Laboratory data

## ZnTe(H2N)2 (P21, powder)
Measured results
unit cell: a = 4.222 Å, b = 6.906 Å, c = 7.303 Å

## EuMg4 (P63/mmc)
Measured results
unit cell: a = 10.416 Å, c = 28.051 Å, 29.28 Å³ per atom

## Sr3Ti1.5Fe0.5O6.75 (I4/mmm)
Measured results
unit cell: a = 3.897 Å, c = 20.305 Å

## KTa0.67Nb0.33O3 (Pm-3m)
Measured results
unit cell: a = 3.993 Å

## Ba2Nd0.3Mn0.7MoO6 (Fm-3m, cubic rock-salt-ordered double perovskite, 298 K)
Measured results
unit cell: a = 8.283 Å

## Tl3FeCl5 (I4/mcm)
Measured results
unit cell: a = 8.4 Å, c = 14.738 Å, 28.89 Å³ per atom

## NH11CdC9O6Cl2 (P-1, 300 K)
Measured results
unit cell: 11.44 Å³ per atom

## LiTaO3 (R3c, powder, ferroelectric R3c, hexagonal setting, 300 K)
Measured results
unit cell: a = 5.152 Å, c = 13.777 Å

## SnS0.3Se0.7 (Pnma)
Measured results
unit cell: a = 11.401 Å, b = 4.096 Å, c = 4.413 Å

## Tm2CuB4O10 (P21/c)
Measured results
unit cell: 8.90 Å³ per atom

## CsAuSe3 (C2/c)
Measured results
unit cell: a = 6.466 Å, b = 13.75 Å, c = 7.624 Å

## Cr0.9Mo0.1Si2 (P6222, 87% dense)
Measured results
unit cell: a = 4.449 Å, c = 6.379 Å

## Pb (P63/mmc)
Measured results
unit cell: a = 3.48 Å, c = 5.59 Å, 29.31 Å³ per atom

## Sr2CrN3 (P-1, 173 K)
Measured results
unit cell: 15.60 Å³ per atom

## Hf4TaC4.7 (Fm-3m)
Measured results
unit cell: a = 4.594 Å

## SnPd3 (Pm-3m)
Measured results
unit cell: a = 3.976 Å, 15.71 Å³ per atom

## CuIn0.9Ga0.1S0.2Se1.8 (I-42d)
Measured results
unit cell: a = 5.75 Å, c = 11.52 Å

## K2NaH5C6O7 (P-1, 300 K)
Measured results
unit cell: 11.25 Å³ per atom

## SiO2 (C2/c, powder, 298 K)
Measured results
unit cell: b = 4.869 Å

## SmSF (P4/nmm, powder)
Measured results
unit cell: c = 6.875 Å

## Zn3In2S6 (P3m1)
Measured results
unit cell: a = 3.87 Å, c = 18.9 Å, 22.29 Å³ per atom

## InTaO4 (P2/c, powder, wolframite)
Measured results
unit cell: a = 4.826 Å, b = 5.775 Å, c = 5.155 Å

## N2H16PdC6O4Cl4 (P-1, 296 K)
Measured results
unit cell: 11.65 Å³ per atom

## TiNbN2 (Fm-3m)
Measured results
unit cell: a = 4.32 Å

## NiCoScSbO6 (R3, 100 K)
Measured results
unit cell: a = 5.192 Å, c = 14.009 Å

## CsDySiS4 (P212121, powder)
Measured results
unit cell: a = 6.326 Å, b = 6.667 Å, c = 17.636 Å

## Cu0.645Ga0.615Ge0.38S2 (I-42d)
Measured results
unit cell: a = 5.323 Å, c = 10.152 Å

## H4C6S4N3 (P212121, 293 K)
Measured results
unit cell: a = 3.963 Å, b = 11.962 Å, c = 18.262 Å, 12.73 Å³ per atom

## LuAl3 (Pm-3m, nanostructure, 295 K)
Measured results
unit cell: a = 4.192 Å

## CsAl(MoO4)2 (P-3m1, 295 K)
Measured results
unit cell: a = 5.551 Å, c = 8.037 Å

## Bi0.51Sb1.49Te3 (R-3m)
Measured results
unit cell: a = 4.289 Å, c = 30.48 Å

## LaRu2 (Fd-3m)
Measured results
unit cell: a = 7.71 Å, 19.10 Å³ per atom